GaAs0.6P0.4
Gap: 1.91 eV

OsAs2
Gap: 0.9 eV

Fe2As
Gap: 0 eV

As3Pd5
Gap: 0 eV

B12As2
Gap: 3.47 eV

Ag3AsS3
Gap: 2.0 eV

As4S4
Gap: 2.5 eV

OsAsS
Gap: 1.3 eV

AsSBr
Gap: 2.5 eV

EuFe2As2
Gap: 0 eV